Experimental results

| compound | value [A per unit x], experimental |
|---|---|
| TiFe2Sn (Fm-3m, polycrystal): Slope da/dx of the cubic lattice constant of TiFe2Sn1-xSbx with the fraction x of Sn replaced by Sb; negative means the lattice contracts as Sb is added. From the straight-line fit a = 6.0652 - 0.0769 x (in A) to annealed polycrystals, averaging the authors' series (x = 0, 0.1, 0.2) with an earlier published one | -0.0769 |